Reported measurements

Ca1.000Mg0.002Mn0.001Fe0.001Al0.004Ti0.001Si0.994O3 (P-1, 293 K) | measured | unit cell a = 7.923 Å, b = 7.32 Å, c = 7.065 Å
CuMoO4 (P-1) | measured | unit cell 11.13 Å³ per atom